ZnCaOS (E_g = 3.7 eV) is a wide-gap material.

The gap of BaZnGeSe₄ is 2.46 eV.

What is the gap of Li₂ZnSiS₄? It is approximately 3.9 eV.

E_g(Eu₂ZnGe₂S₆O) = 2.35 eV.

ZnBi₁₂O₂₀ has a 2.69 eV gap.

Na₂ZnGe₂Se₆ is a semiconductor. Its gap is around 2.36 eV.

Lithium zinc phosphide (LiZnP) is a semiconductor. Its gap is about 2.04 eV.

Zinc metal has a gap of 0 eV. It is a metal.

What is the gap of BaSrZnWO₆? It is 3.5 eV.

V₂Zn₃O₈ is a semiconductor with a gap of around 2.96 eV.